Another example is Cd0.2945Hg0.7055Te, with a bandgap of 0.22 eV.

The bandgap of Hg3Li is 0 eV, as it is metallic.

Take the bandgap of Hg3Se2Cl2 to be 3.2 eV.

The conduction band of Ag6HgSiSe6 lies 1.0 eV above its valence band.

How wide is the bandgap in Cs2HgSn3S8? It's 2.72 eV.

The accepted value for the bandgap of Hg3AsSe4Br is 2.1 eV.